CaAu5 is a metallic conductor, and has no bandgap.

V3Au is a metal, with no bandgap.

What is the bandgap of Mn2Au? It has none, as it is a metal.

The accepted value for the bandgap of Ag3AuSe2 is around 0.9 eV.

How wide is the bandgap in K2Au2SnS4? It's 2.78 eV.

Nb3Au is metallic, so its bandgap is 0 eV.

Consider AuTeI, which has a bandgap of 0.9 eV.

BeAu is metallic, so its bandgap is 0 eV.

Take the bandgap of BaAu2S2 to be 2.49 eV.

Cu3Au is a metallic conductor, and has no bandgap.